| Material | Bandgap (eV) |
|---|---|
| ScCuCa0.01O2 | 3.91 |
| RbSc(SeO₃)₂ | 4.9 |